Experimental results

In the laboratory, NbV2Sn (Pm-3n) shows a unit cell of a = 5.115 Å.
According to lab measurements, C8H6CdCl2N4 (Cmcm, 223 K) has a unit cell of a = 11.737 Å, b = 11.651 Å, c = 7.548 Å, 12.29 Å³ per atom.
According to lab measurements, NbNiTe5 (Cmcm) has a unit cell of a = 3.656 Å, b = 13.075 Å, c = 15.111 Å.
In the laboratory, PtO2 (P-3m1, powder) shows a unit cell of a = 3.1 Å, c = 4.16 Å.
In the laboratory, Pb1.6Bi0.4Pd (I4/mcm) shows a unit cell of a = 6.877 Å, c = 5.872 Å.
In the laboratory, TaV2Sn (Pm-3n) shows a unit cell of a = 5.041 Å.
According to lab measurements, Ca0.976Er0.024F2.024 (Fm-3m, nanostructure) has a unit cell of a = 5.465 Å.
In the laboratory, C4H5O2 (P21, 291 K) shows a unit cell of 8.64 Å³ per atom.
According to lab measurements, EuMnPF (P4/nmm, powder) has a unit cell of a = 4.029 Å, c = 8.95 Å.
In the laboratory, Rb2SnCu3F12 (R-3) shows a unit cell of a = 13.917 Å, c = 20.356 Å.
In the laboratory, La3IrBr3 (I4132, 293 K) shows a unit cell of a = 12.174 Å, 32.22 Å³ per atom.
In the laboratory, Pt0.095Ru0.905 (P63/mmc) shows a unit cell of c = 4.314 Å.
According to lab measurements, Fe3Ge2O8 (P21/c) has a unit cell of 11.06 Å³ per atom.
In the laboratory, Cr1.1Fe0.9As (P-62m, 201 K) shows a unit cell of a = 6.089 Å, c = 3.658 Å.
According to lab measurements, Ba4SrTa4O15 (P-3m1) has a unit cell of a = 5.76 Å, c = 11.78 Å.
In the laboratory, CaRu2P2 (I4/mmm, powder) shows a unit cell of a = 4.044 Å, c = 9.834 Å.
According to lab measurements, LiHS (Pmc21) has a unit cell of a = 6.149 Å, b = 3.938 Å, c = 7.834 Å, 15.81 Å³ per atom.
In the laboratory, Mg3NF3 (Pm-3m) shows a unit cell of a = 4.216 Å.
According to lab measurements, KS2NO4F2 (P21/c, 113 K) has a unit cell of 14.83 Å³ per atom.
According to lab measurements, H10C3N2O2 (Pna21, 100 K) has a unit cell of a = 9.349 Å, b = 6.979 Å, c = 9.155 Å, 8.78 Å³ per atom.
In the laboratory, C7H4O (P21/c, 197 K) shows a unit cell of 9.81 Å³ per atom.
According to lab measurements, NaVTeO5 (P21/c, 293 K) has a unit cell of 13.89 Å³ per atom.
According to lab measurements, Rb3Cu8Se6 (C2/m) has a unit cell of 21.53 Å³ per atom.
According to lab measurements, Fe3Pt (Pm-3m, L12 cubic, 300 K) has a unit cell of a = 3.75 Å.